The band gap is 4.42 eV in Cs2SnCl5.11Br0.89, against 2.14 eV in TlSn₂I₅.

Copper magnesium tin sulfide (Cu₂MgSnS₄) is a semiconductor with a band gap of 1.6 eV.

USn₃ is a metal ($E_g$ = 0 eV).